CuInS2
Band gap: 1.53 eV

Ca5In2Sb6
Band gap: 0.64 eV

Na2In2GeSe6
Band gap: 2.47 eV

In0.8Ga1.2HgSe4
Band gap: 1.89 eV

Ga0.85In0.15Se
Band gap: 1.89 eV

Ga0.917In0.083As0.079Sb0.921
Band gap: 0.62 eV

Ga1.4In0.6O3
Band gap: 3.98 eV

LiInS2
Band gap: 3.57 eV

CdIn2S4
Band gap: 2.28 eV

CdIn2Se4 (α)
Band gap: 1.51 eV